Some typical values of the band gap are 1.1 eV for bismuth disulfide and 2.09 eV for Ag₇PbP₃S₁₂.